{"formula": "BaSO4 (Pnma)", "source": "measured", "elastic constant C11 [GPa]": 95.14}
{"formula": "CO (P63/mmc, 62 K)", "source": "measured", "elastic constant C11 [GPa]": 2.013}